The forbidden gap in GeS₂ amounts to around 3.4 eV. The forbidden gap in CdSnSBr₂ amounts to 2.72 eV. $E_g$(Na₃PS₄) = 4.05 eV. Tl₂SnS₃ is a semiconductor whose forbidden gap is 1.44 eV. For Ce₃I(SiS₄)₂, $E_g$ = 2.92 eV. La₂O₂SO₄ exhibits a forbidden gap of around 5.3 eV.